For arsenious sulfide, the gap is 2.5 eV.

For In3As1.989P1.011, E_g = 0.7 eV.

RbEr₂AsS₇ is known to have a gap of 2.42 eV.

For GaAs0.5Sb0.5, the gap is around 0.81 eV.